K2Zn3S4 is characterized by a band gap of around 3.7 eV.

Going from RuS2 to Ba3S(GeOS3), the band gap rises from 1.3 eV to 3.63 eV.

The valence and conduction bands of Cu3BiS3 are separated by about 1.2 eV.

Na2Zn2S3 has a 3.6 eV band gap.

La5Cu6.33O4S7 is a semiconductor whose band gap is 2.0 eV.